When Mg2SiO4 (Pnma) is measured, the elastic constant C23 is 69 GPa.

When Fe2SiO4 (Pnma) is measured, the elastic constant C23 is 97 GPa.